Band gap
- Na8Eu2(Ge2S6)2: 2.15 eV
- NaLiZnS2: 3.41 eV
- OsAsS: 1.3 eV
- FeTa3S6: 0 eV